Table 4. Bandgap of some solids
Material	$E_g$ (eV)
Al₄SiC₄	2.5
NaAl(MoO₄)₂	4.5
Al₂Ag₂Bi₂S₃Cl₈	2.2
AgAlTe₂	2.27
AlH₃	3.72
AlGe₂	0